For CuGaSSe, $E_g$ = 2.08 eV. It takes around 2.41 eV to lift an electron across the energy gap of Li₂PbGeS₄. BeS's energy gap is 5.5 eV. It takes 1.87 eV to lift an electron across the energy gap of BaHf0.057Zr0.943S3.